| Crystal | Forbidden gap (eV) |
|---|---|
| C5H6ClN3O2 | 2.87 |
| Ti0.99Sn0.01O2 | 3.32 |
| CuWO4 | 2.3 |
| Pr2O3 | 3.8 |